CoNb₃S₆ has no bandgap: it is a metal.

The bandgap is 3.49 eV in NaBa₄Ge₃S₁₀Cl, against 1.7 eV in trieuropium tetrasulfide (Eu₃S₄).

Consider zirconium trisulphide, which has a bandgap of 2.1 eV.

Cu0.675Ga0.62Ge0.365S2 possesses a bandgap of 2.24 eV.

Nickel gallium sulfide exhibits a bandgap of 1.5 eV.

For lithium thiogallate (LiGaS₂), the bandgap is about 4.15 eV.

Hg₃S₂I₂ possesses a bandgap of around 2.25 eV.

How wide is the bandgap in Ag₂S (monoclinic)? It's around 1.0 eV.

What is the bandgap of Pu₃S₄? It is about 0.5 eV.